RbH3(SeO3)2 (Eg = 4.84 eV) is a wide-gap material. KTa0.5Nb0.5O3 exhibits an energy gap of 3.6 eV. What is the energy gap of tetratitanium heptaoxide? It is 0.25 eV. The accepted value for the energy gap of LiNb0.75Ta0.25O3 is 4.1 eV. Strontium pyroniobate (Sr2Nb2O7) is a wide-gap material. Its energy gap is 3.9 eV. For Bi3O4Cl, Eg = 2.8 eV. The energy gap of barium dititanate is 3.4 eV. The energy gap of Ba3Sc0.5In1.5O5Cu2S2 is 2.09 eV. K3Ta3B2O12 is a wide-gap material. Its energy gap is 4.0 eV. Ga4B2O9 is characterized by an energy gap of around 4.46 eV.